Measured properties

In the laboratory, LuAlB4 (Pbam, 298 K) shows a unit cell of a = 5.905 Å, b = 11.444 Å, c = 3.51 Å.
According to lab measurements, LiBeN (P21/c) has a unit cell of 8.58 Å³ per atom.
In the laboratory, TiAg (P4/nmm) shows a unit cell of a = 2.903 Å.
In the laboratory, Sn2OF5 (C2/m, 293 K) shows a unit cell of a = 9.16 Å, b = 6.643 Å, c = 8.339 Å.
In the laboratory, CsVMo2O8 (P-3m1) shows a unit cell of a = 5.662 Å, c = 7.976 Å, 18.45 Å³ per atom.
According to lab measurements, HfS3 (P21/m, powder, monoclinic ZrSe3-type) has a unit cell of a = 5.114 Å, b = 3.608 Å, c = 8.974 Å.
According to lab measurements, Ca3Co1.8Mn0.2O6 (R-3c) has a unit cell of a = 9.094 Å, c = 10.439 Å.
According to lab measurements, C5H11O7N13 (P-1, 160 K) has a unit cell of 9.30 Å³ per atom.
According to lab measurements, BaSi2 (P-3m1) has a unit cell of a = 4.047 Å, c = 5.33 Å, 25.20 Å³ per atom.
In the laboratory, Re3B (Cmcm) shows a unit cell of a = 2.89 Å, b = 9.313 Å, c = 7.258 Å, 12.21 Å³ per atom.
According to lab measurements, BaS (Fm-3m) has a unit cell of a = 6.388 Å, 32.58 Å³ per atom.
In the laboratory, KNiP3O9 (R3) shows a unit cell of a = 10.076 Å, c = 6.962 Å, 14.58 Å³ per atom.